CeNiAsO has a forbidden gap of 0 eV. It is a metal.

CoAs2 is known to have a forbidden gap of 0.35 eV.

For NbAs, the forbidden gap is zero.

The forbidden gap of Nb2AsC is 0 eV, as it is metallic.

Another example is Cu3AsSe4 (I-42m), with a forbidden gap of about 0.88 eV.

The accepted value for the forbidden gap of BaMn2As2 is around 0.86 eV.

Take the forbidden gap of CdSiAs2 to be approximately 1.55 eV.

It takes 2.6 eV to lift an electron across the forbidden gap of Mg3As2.

For In3GaAs4, the forbidden gap is approximately 0.57 eV.

The forbidden gap of As3Pd5 is 0 eV, as it is metallic.